| Crystal | Eg (eV) |
|---|---|
| Ga0.877In0.123As0.112Sb0.888 | 0.58 |
| Ag0.5Ga0.5Ge0.5Se2 | 1.86 |